formula, source, saturation moment per atom [μB]
"Y2Co12P7 (P-6, powder, 1.4 K)", experimental, 0.1762
"Tm0.25Tb0.75Al2 (Fd-3m, 2 K)", experimental, 2.89
"Ba2FeMoO6 (Fm-3m, polycrystal, 10 K)", experimental, 0.372
"CoRuMnSi (Fm-3m, 3 K)", experimental, 0.98
"Sr3OsO6 (Fm-3m, film, cubic B-site-ordered double perovskite, 1.9 K)", experimental, 0.077
CrCl3 (R-3), experimental, 0.72
Ga2.80Ge0.20Fe (P42/mnm), experimental, 0.03325
MnPt3 (Pm-3m), experimental, 1.01
"Co2Cr0.5Ti0.5Al (Pm-3m, 5 K)", experimental, 0.3125
"MnBi (P63/mmc, 5 K)", experimental, 2.05
"KCr(SO4)2 (P-3, powder, 1.8 K)", experimental, 0.25
"La2CoMnO6 (P21/c, film, 26 nm, 10 K)", experimental, 0.59
"Ba2La2CoW2O12 (R-3, powder, 1.8 K)", experimental, 0.1158
NiMnSb (F-43m), experimental, 1.283
Er (P63/mmc), experimental, 9.1
Fe0.1Ni0.9 (Fm-3m), experimental, 0.81